Some typical values of the bandgap are 0.37 eV for Nb3Br8 and 3.4 eV for Nb2O5.